Laboratory data

- UO3 (P-3m1): unit cell (measured) a = 3.97 Å, c = 4.17 Å
- H13C6NO3 (Pna21, 293 K): unit cell (measured) a = 11.96 Å, b = 8.33 Å, c = 7.61 Å, 8.2 Å³ per atom